| formula | value [bar/K], experimental |
|---|---|
| Al (Fm-3m): Slope dP/dTm of the melting curve of aluminium between 1 bar and 2 kbar of argon pressure: pressure needed to raise the melting point by 1 K (positive: the melting point rises with pressure), corrected for the pressure effect on the thermocouple | 166 |